What is the bandgap of YbOs4Sb12? It has none, as it is a metal.

With a bandgap of around 1.56 eV, TlSbS2 is a semiconductor.

What is the bandgap of Rb3Sb? It is about 1.0 eV.

The bandgap in ZnSb amounts to around 0.56 eV.

$E_g$(Bi1.5Sb0.5Te1.7Se1.3) = 0.24 eV.

Consider BiSbYO4Cl, which has a bandgap of 2.35 eV.

What is the bandgap of SbSeBr? It is 1.84 eV.

It takes 2.22 eV to lift an electron across the bandgap of SbSBr.

Take the bandgap of Sb2Os to be 0.2 eV.

How wide is the bandgap in RbSb? It's approximately 0.88 eV.